Zn3WN4 exhibits a band gap of 4.0 eV. RbZnAgS2 ($E_g$ = 2.05 eV) is a semiconductor. Zn0.25Mn0.75Ga2Se4 is a semiconductor. Its band gap is 2.52 eV. How wide is the band gap in K2ZnTe2? It's about 3.0 eV. $E_g$(Cu2.07Zn1.06Ge0.86Si0.10Se4) = 1.36 eV. The conduction band of CZGeSe (Cu2ZnGeSe4) lies 1.63 eV above its valence band.